Li3CuO3 is a semiconductor. Its band gap is 0.88 eV. Cu2ZnSnSe4 is a semiconductor. Its band gap is around 1.0 eV. Rb2CuCl2Br2 is characterized by a band gap of around 1.88 eV. LaCu2Si2 has no band gap: it is a metal. The accepted value for the band gap of Cu2MgSn3S8 is around 1.65 eV. With a band gap of around 1.3 eV, CuNbN2 is a semiconductor. Cu3TaSe4 is a semiconductor whose band gap is 2.35 eV. BaCuTeF's band gap is 2.3 eV. Na3CuSnSe4 possesses a band gap of 2.07 eV. Take the band gap of CuGa0.25In0.75Se2 to be 1.13 eV.